Measured properties

composition & method & unit cell \\
\hline
AgSbS16F6 (C2/c) & experiment & 21.9 Å³ per atom \\
C7H10O5 (P21, 293 K) & experiment & 8.6 Å³ per atom \\